KClO3
Band gap: 8.0 eV

K0.3MoO3
Band gap: 0.15 eV